The gap is 0.28 eV for Pb0.91Ge0.09Se, 0 eV for Pb4Pt, 3.9 eV for tetracesium lead hexabromide (Cs4PbBr6) and 1.32 eV for Pb5Sb4S11.